Measured properties

AlH10C4Cl3O (P21/c, 100 K) was studied experimentally, and its unit cell equals 12.76 Å³ per atom.

AgGaAs2O7 (P21/c, NaAlAs2O7 type, monoclinic, P21/c setting, 293 K) was studied experimentally, and its unit cell equals a = 7.049 Å, b = 8.368 Å, c = 9.735 Å.

GaBPbO4 (Pnma, 299 K) was studied experimentally, and its unit cell equals a = 6.994 Å, b = 5.893 Å, c = 8.249 Å, 12.14 Å³ per atom.

As measured, YbRh2Si2 (I4/mmm) is found to have a unit cell of a = 4.011 Å, c = 9.861 Å.

VSi2 (P6422) was studied experimentally, and its unit cell equals a = 4.57 Å, c = 6.37 Å.

As measured, SrCd2P2 (P-3m1, powder) is found to have a unit cell of a = 4.338 Å.

Ba4SmRu3O12 (C2/m, powder) was studied experimentally, and its unit cell equals a = 10.207 Å, b = 5.899 Å, c = 29.338 Å.

As measured, LiV2P3O12 (P21/c) is found to have a unit cell of 11.44 Å³ per atom.

ZrFe2 (Fd-3m, polycrystal) was studied experimentally, and its unit cell equals a = 7.064 Å.

As measured, C11H11N2 (P-1, 100 K) is found to have a unit cell of 9.10 Å³ per atom.

As measured, La1.4Sr1.2Ca0.4Mn2O7 (I4/mmm, n=2 Ruddlesden-Popper, tetragonal) is found to have a unit cell of a = 3.864 Å, c = 20.137 Å.

PtN2 (Pa-3) was studied experimentally, and its unit cell equals a = 4.804 Å.